Reported measurements

Ag (Fm-3m): Volume size factor of Cu in fcc Ag, (1/V)(dV/dx) = (3/a)(da/dx) as the Cu atomic fraction x goes to 0 (negative means the lattice contracts) by measurement -> value -0.2775 relative volume change per unit Cu atomic fraction